Eg(CeZn₃P₃) = 0.37 eV. Copper diphosphide (CuP₂) is characterized by a band gap of 1.55 eV.